For SrNbO2N, E_g = 1.8 eV. Sr3.00N0.92O0.060Sb1.00 has a 1.15 eV band gap. With a band gap of 3.3 eV, SrCu2O2 is a wide-gap material. For Sr2SnS5, the band gap is around 2.38 eV. The valence and conduction bands of SrP2 are separated by 1.3 eV. With a band gap of 0.4 eV, Sr(RuO3)2 is a narrow-gap material.